Table 1. Bandgap of some solids
Material	E_g (eV)
gadolinium aluminum garnet	5.87
calcium aluminum silicon nitride (CaAlSiN3)	4.91
cuprous aluminum chloride (CuAlCl4)	4.39
AuAl	0
strontium aluminate (SrAl2O4)	6.5
beryllium aluminium silicate (Be3Al2Si6O18)	8.9
MnAl6	0
Al0.66In1.34Se3	2.2
yttrium aluminum garnet	6.5
TaNi2Al	0